Reported measurements

[measured] EuH12Cl3O6 (P2/c): unit cell = 11.4 Å³ per atom
[measured] H11C6Cl3O2 (P-1, 203 K): unit cell = 11.3 Å³ per atom
[measured] H4C3O (Pbca, 133 K): unit cell = a = 7.13 Å, b = 9.69 Å, c = 9.93 Å, 10.7 Å³ per atom
[measured] TiSe2 (P-3m1, 1T, normal (high-temperature) phase): unit cell = a = 3.53 Å, c = 5.99 Å
[measured] TbH2SO5F (P21/c, 293 K): unit cell = 10.7 Å³ per atom
[measured] H5C5SN (P21/c, 223 K): unit cell = 11.1 Å³ per atom
[measured] FePO4 (P3121, 293 K): unit cell = a = 5.03 Å, c = 11.23 Å, 13.7 Å³ per atom
[measured] Na10Co4O9 (P-1): unit cell = 14.2 Å³ per atom